Task: give the experimental result for CuCo2S3.6Se0.4 (Fd-3m, 295 K).
Answer: unit cell a = 9.518 Å

Q: What unit cell has been measured for Ca0.551Co0.02Gd0.286Mo0.571W0.429O4 (I41/a, tetragonal scheelite)?
A: a = 5.237 Å, c = 11.416 Å.

Q: What unit cell has been measured for Ba8Co7O21 (Fdd2)?
A: a = 11.48 Å, b = 17.46 Å, c = 19.89 Å, 13.84 Å³ per atom.

Q: What unit cell has been measured for RbLi2I3O9 (P21/c)?
A: 16.21 Å³ per atom.